What is the band gap of Ba2NiWO6? It is 3.2 eV. The accepted value for the band gap of Gd2MoO6 is 3.28 eV. The conduction band of C4H8N2O3 lies 4.95 eV above its valence band. Fe2B2O5 exhibits a band gap of about 3.6 eV.